Consider CuTeI, which has a band gap of approximately 1.4 eV.

Take the band gap of NaCu₂O₂ to be about 2.25 eV.

CuBiSCl₂ has a 1.44 eV band gap.

UAgCu₄ has a band gap of 0 eV. It is a metal.